Laboratory data

| composition | unit cell, measured |
|---|---|
| Sr2IN (R-3m) | a = 4.01 Å, c = 23.114 Å, 26.83 Å³ per atom |
| YFe6Ge6 (Cmcm, 250 K) | a = 8.113 Å, b = 17.666 Å, c = 5.117 Å |